Some typical values of the bandgap are 1.8 eV for europium monoselenide, 2.9 eV for cesium europium bromide, 1.12 eV for Eu(ZnAs)2 and 1.93 eV for EuErCuS3.